The bandgap is 1.43 eV in Cs2SnI3Br3, against 1.11 eV in Ag3SI (β). Cs2TiBr2I4 ($E_g$ = 1.04 eV) is a semiconductor. Consider NaI, which has a bandgap of about 5.9 eV. $E_g$(AgBiI4) = 1.72 eV. How wide is the bandgap in Cs2TeI6? It's 1.5 eV.